CuAl0.5Ga0.5O2 exhibits a band gap of around 2.84 eV. ZnO's band gap is 3.35 eV.